The band gap of Sr2TaInO6 is 3.84 eV.

Sb5O7I has a 3.3 eV band gap.